{"formula": "NdBi2ClO4 (P4/mmm)", "source": "lab-measured", "unit cell": "a = 3.908 Å, c = 8.988 Å, 17.16 Å³ per atom"}
{"formula": "RbC2N3 (Pbcm)", "source": "lab-measured", "unit cell": "a = 8.561 Å, b = 6.617 Å, c = 7.651 Å, 18.06 Å³ per atom"}